Some typical values of the forbidden gap are 0 eV for MoC0.5 and 2.28 eV for CuH3C4IN.